Values from experiment

Measurements on V3Si (Pm-3n, 300 K) yield an elastic constant C44 of 81 GPa.
By experiment, one obtains for NaF (Fm-3m, 300 K) an elastic constant C44 of 28.4 GPa.
Measurements on LiTaO3 (R3c, 296 K) yield an elastic constant C44 of 95.14 GPa.
Measurements on MnSi (P213, cubic B20, 300 K) yield an elastic constant C44 of 121.5 GPa.
Measurements on MgO (Fm-3m, rocksalt (cubic periclase), 300 K) yield an elastic constant C44 of 155 GPa.
By experiment, one obtains for ScTa(PbO3)2 (Fm-3m) an elastic constant C44 of 57 GPa.
Measurements on Al (Fm-3m, face-centred cubic) yield an elastic constant C44 of 29 GPa.
By experiment, one obtains for Y3Fe5O12 (Ia-3d, 293 K) an elastic constant C44 of 75.1 GPa.
Measurements on MgSiO3 (R-3) yield an elastic constant C44 of 104 GPa.
Measurements on Mo3Sb5.5Te1.5 (Im-3m, cubic, 300 K) yield an elastic constant C44 of 82 GPa.
Measurements on Cs2AgBiBr6 (Fm-3m, 293 K) yield an elastic constant C44 of 10.1 GPa.
Measurements on Y3Fe5O12 (Ia-3d, 298 K) yield an elastic constant C44 of 76.6 GPa.
By experiment, one obtains for Cu0.9977Au0.0023 (Fm-3m) an elastic constant C44 of 74.2 GPa.
Measurements on SrTiO3 (Pm-3m, cubic perovskite) yield an elastic constant C44 of 125 GPa.
Measurements on Cr3Si (Pm-3n) yield an elastic constant C44 of 129 GPa.
Measurements on Ti0.98Ni1.02 (Pm-3m, 295 K) yield an elastic constant C44 of 31.24 GPa.